Ca5As2(NH)2 is characterized by a band gap of 2.01 eV.

Rb7NbAs4 has a band gap of 1.8 eV.

AsOsZr is a metal, with no band gap.

MoAs2 has no band gap: it is a metal.

BaCr2As2 is a metal, with no band gap.

What is the band gap of SrPt2As2? It has none, as it is a metal.

How wide is the band gap in AsSBr? It's approximately 2.5 eV.

Take the band gap of CuPbAsS3 to be around 1.33 eV.

PrOs4As12 has no band gap: it is a metal.

YbNi4As2 is a metallic conductor, and has no band gap.